Reported measurements

- PbMoO4 (I41/a, powder): melting point (lab-measured) 1338 K
- Yb (Im-3m): melting point (lab-measured) 1092 K